Values from experiment

- Sc(IO3)3 (P63, at 546 nm): birefringence (experimental) 0.219
- FeBiO3 (R3c, at 550 nm, optically negative, 297 K): birefringence (experimental) 0.34